Table 2. Bandgap of some solids
Material	E_g (eV)
AlF3	11.0
Zr4Al3	0
KAl0.33Te1.67O6	2.05
Yb2AlSi2	0